Experimental results

formula & method & value [kcal/mol] \\
\hline
BeO (P42/mnm, powder, 2380 K): Enthalpy of the transition between wurtzite (alpha) and tetragonal P42/mnm (beta) BeO near 2107 °C, per mole of BeO (56 ± 10 cal/g); positive means the tetragonal phase lies above wurtzite & experiment & 1.3 \\
KCl (Fm-3m): Reduced enthalpy of mixing, H_mix/(x_NaCl*x_KCl), of rock-salt K0.5Na0.5Cl (50% of K replaced by Na) relative to pure KCl and NaCl, per mole of formula units (four times the mixing enthalpy itself); positive means mixing is endothermic & experiment & 4.2 \\